Eg(AgZnPS4) = 2.76 eV.

The accepted value for the gap of Rb2AgPS4 is around 2.6 eV.

K2Ag2SnS4 is a semiconductor with a gap of approximately 2.66 eV.

The valence and conduction bands of Ag6PS5Cl are separated by 2.01 eV.

AgBi is a metal, with no gap.

The conduction band of AgBiO3 lies 0.87 eV above its valence band.

AgIn0.95Sn0.05O2's gap is 2.05 eV.

How wide is the gap in AgGaO2 (β)? It's around 2.18 eV.

Take the gap of AgAlTe2 to be 2.27 eV.

The gap of AgIn2 is 0 eV, as it is metallic.